| Material | E_g (eV) |
|---|---|
| manganese(II) metavanadate (MnV₂O₆) | 1.31 |
| calcium manganite | 1.55 |
| Rb₂MnP₂Se₆ | 2.41 |
| Mn0.47Zn0.53SiN2 | 3.8 |
| manganese disulphide (MnS₂) | 2.0 |
| Mn₃B₄ | 0 |
| Mn₄Si₇ | 0.6 |
| Mn₃AlN | 0 |
| Cd0.95Mn0.05Te | 1.66 |
| YNMO | 1.68 |